Values from experiment

Experiment gives AgC4O4NH8S2 (P21/c, 296 K) a unit cell of 10.65 Å³ per atom.

Experiment gives CuH9C4SCl (P21/c, 118 K) a unit cell of 9.73 Å³ per atom.

Experiment gives C7H7NO2 (P21, 150 K) a unit cell of 9.82 Å³ per atom.

Experiment gives PrCo2Ge2 (I4/mmm, powder) a unit cell of a = 4.05 Å, c = 10.18 Å.

Experiment gives Tl2S (R3) a unit cell of a = 12.2 Å, c = 18.17 Å, 28.91 Å³ per atom.

Experiments find that CeRhSi2 (Cmcm, powder, orthorhombic CeNiSi2-type, Cmcm setting) has a unit cell of a = 4.261 Å, b = 16.747 Å, c = 4.175 Å.

Experiments find that BaMnCO3F2 (P63/m) has a unit cell of a = 4.912 Å, c = 9.919 Å, 12.95 Å³ per atom.

Experiments find that Cs3Al2F9 (P63/mmc, 295 K) has a unit cell of a = 6.253 Å, c = 14.719 Å, 17.80 Å³ per atom.

Experiments find that CaTiSiO5 (C2/c) has a unit cell of 11.43 Å³ per atom.

Experiments find that V2CdO6 (C2/m) has a unit cell of a = 9.359 Å, b = 3.568 Å, c = 6.98 Å.

Experiment gives C3H3O3F4 (C2/c, 293 K) a unit cell of 11.06 Å³ per atom.

Experiment gives Ga2CuSe3O10 (Pmna, 173 K) a unit cell of a = 6.495 Å, b = 9.598 Å, c = 13.443 Å, 13.09 Å³ per atom.

Experiments find that Ca2TiSiO6 (Fm-3m, powder, 298 K) has a unit cell of a = 7.41 Å.

Experiment gives SrMnSb2 (Pnma, powder, orthorhombic Pnma, 300 K) a unit cell of a = 23.044 Å, b = 4.38 Å, c = 4.423 Å.

Experiments find that H9C5N3O2 (P21/c, 296 K) has a unit cell of 9.43 Å³ per atom.

Experiment gives V4P2C (P-62m) a unit cell of a = 9.567 Å, c = 3.166 Å.

Experiment gives Ni0.99Rh1.01 (Fm-3m) a unit cell of a = 3.666 Å.

Experiments find that C30H34Cl2N2 (P21/c, 173 K) has a unit cell of b = 4.491 Å.

Experiments find that K2FeH8S2O12 (P21/c, 185 K) has a unit cell of 11.11 Å³ per atom.

Experiment gives BiSbO4 (C2/c) a unit cell of c = 5.452 Å.

Experiments find that Bi2DyO4Cu2Se2 (I4/mmm, powder, 295 K) has a unit cell of a = 3.869 Å, c = 24.435 Å.

Experiment gives CsPbBr2.7Cl0.3 (Pnma) a unit cell of a = 8.224 Å, b = 11.731 Å, c = 8.194 Å.

Experiments find that C6H10N3Cl (C2/c, 273 K) has a unit cell of 10.27 Å³ per atom.

Experiment gives SrCo2As2 (I4/mmm) a unit cell of a = 3.935 Å, c = 11.83 Å.

Experiment gives UMnSe3 (Cmcm) a unit cell of a = 3.931 Å, b = 12.705 Å, c = 9.148 Å, 22.84 Å³ per atom.

Experiments find that Y(HO)3 (P63/m) has a unit cell of a = 6.261 Å, c = 3.544 Å.

Experiment gives H3CN2O (P21/c, 296 K) a unit cell of 8.54 Å³ per atom.

Experiment gives Ba0.85Sr0.15TiO3 (P4mm) a unit cell of a = 3.978 Å, c = 3.994 Å.

Experiment gives ZnPbF6 (R-3) a unit cell of a = 5.21 Å, c = 14.15 Å.

Experiment gives La3HfBi5 (P63/mcm, powder, 293 K) a unit cell of a = 9.751 Å, c = 6.509 Å.

Experiment gives YPbAu (F-43m) a unit cell of a = 6.729 Å.

Experiment gives HoNiSb (F-43m) a unit cell of a = 6.262 Å, 20.46 Å³ per atom.